| Material | Band gap (eV) |
|---|---|
| Pu₃S₄ | 0.5 |
| SnS1.88Se0.12 | 2.01 |
| BaCdGeS₄ | 2.58 |
| Cu₃PS₃Se | 2.06 |
| NdMo₆S₈ | 0 |
| KYGeS₄ | 3.15 |